The band gap is 2.0 eV for Sm2Ti2S2O5, 3.24 eV for Bi2O2(OH)(NO3), 3.22 eV for BaTiO3, 3.8 eV for NdGaO3, 3.22 eV for CoTa2O6, 2.08 eV for FeNb2O6, 4.43 eV for BiB2O4F, 3.6 eV for Na2Nb4O11, 2.2 eV for NiMoO4 (C2/m) and 2.0 eV for Cs2O.